Nb2Sn2O7 has a 2.3 eV band gap. The band gap of Sn2SbS1.8Se0.2I3 (1.6 eV) is narrower than that of Cs2SnCl5.77Br0.23 (4.63 eV). PbSnS3 is a semiconductor with a band gap of 1.05 eV. SbSn has a band gap of 0 eV. It is a metal. The valence and conduction bands of CuCrSnSe4 are separated by 0.5 eV. BaZnSnSe4 and CdSnSBr2 have band gaps of 1.88 and 2.72 eV, respectively. The band gap in SnS0.83Se1.17 amounts to 1.53 eV. The band gap in Ba8Sn4S15 amounts to 2.31 eV.